Bandgap
- RbZn2BO3Cl2: 6.26 eV
- CePt3B: 0 eV
- BiB2O4F: 4.43 eV
- YNiBC: 0 eV
- B4Ru4Y: 0 eV
- LuCo3B2: 0 eV